OsMo
Band-gap energy: 0 eV

PrMo6S8
Band-gap energy: 0 eV

MoRh2
Band-gap energy: 0 eV

CsLiMoO4
Band-gap energy: 4.2 eV